Bandgap
- zinc carbodiimide (ZnCN2): 4.32 eV
- V6C5: 0 eV
- C2CoTh: 0 eV
- C4H19Cs19Hg7N4Se19: 2.1 eV
- CF0.5: 2.2 eV
- Y2C2Br2: 0 eV
- PrPt2B2C: 0 eV
- lanthanum nickel dicarbide (LaNiC2): 0 eV
- calcium magnesium nitride (CaMg2N2): 3.2 eV
- CaMgZnN2: 2.45 eV